How wide is the bandgap in CsTe₂O₆? It's about 1.36 eV.

How wide is the bandgap in Sr2Ni0.4Zn0.6TeO6? It's about 3.86 eV.

The conduction band of CsAl0.33W1.67O6 lies about 3.5 eV above its valence band.

Magnesia is an insulator. Its bandgap is 7.8 eV.

The bandgap of holmium sesquioxide (Ho₂O₃) is 5.3 eV.

What is the bandgap of Cs₂Nb₄O₁₁? It is 3.7 eV.